Experimental results

Researchers measured Bi12TiO20 (I23, 295 K) and found that its static permittivity is 48. Researchers measured HfO2 (P21/c, film) and found that its static permittivity is 18. When SnO2 (P42/mnm, along c) is measured, the static permittivity is 9.6. Researchers measured SrZr0.998Cr0.002O3 (Pnma, film, 35 nm, perovskite) and found that its static permittivity is 28. Researchers measured Ca3TaGa1.5Al1.5Si2O14 (P321, in the basal plane, 295 K) and found that its static permittivity is 15. Researchers measured BaCO3 (Pnma, powder, 291 K) and found that its static permittivity is 8.5. When GaAs (F-43m, 4 K) is measured, the static permittivity is 13.